RhGe4 (P3121, polycrystal, calorimetric) by measurement -> Debye temperature 340 K
C (P63/mmc) by measurement -> Debye temperature 413 K
HfTa (Im-3m, calorimetric) by measurement -> Debye temperature 146 K
Cd2Os2O7 (Fd-3m, polycrystal, calorimetric) by measurement -> Debye temperature 354 K
Na2Fe2Se2O (I4/mmm, polycrystal, calorimetric) by measurement -> Debye temperature 277 K
CeRu3B2 (P6/mmm, calorimetric) by measurement -> Debye temperature 252 K
PdSeTe (P-3m1, CdI2-type 1T, Se/Te disordered, calorimetric) by measurement -> Debye temperature 213 K
CsCSN (Pnma, elastic) by measurement -> Debye temperature 132 K
LaFeAsO0.85 (P4/nmm, ceramic, ZrCuSiAs-type tetragonal, calorimetric) by measurement -> Debye temperature 299 K
BiIO (P4/nmm, calorimetric) by measurement -> Debye temperature 146 K
SrRh2 (Fd-3m, ceramic, cubic Laves phase C15 (MgCu2 type), calorimetric) by measurement -> Debye temperature 250 K
Ti3SiC2 (P63/mmc, polycrystal, elastic) by measurement -> Debye temperature 804 K